Band gap
- LaGaO3: 4.4 eV
- Ga0.8In1.2Se3: 2.19 eV
- Ga4B2O9: 4.46 eV
- MgGa2Se4 (I-4): 2.96 eV